Some typical values of the gap are 2.13 eV for indium monobromide (InBr), 2.53 eV for TlPb2Br3I2, 1.82 eV for potassium tetrabromopalladate (K2PdBr4), 3.4 eV for CsPb2Br5, 1.04 eV for Cs2TiBr2I4, 3.4 eV for Sb4Br2O5, 1.81 eV for Cs2Sn0.25Ti0.75Br6, 2.74 eV for rubidium germanium tribromide (RbGeBr3), 5.7 eV for strontium bromide iodide and 1.7 eV for Re6S8Br2.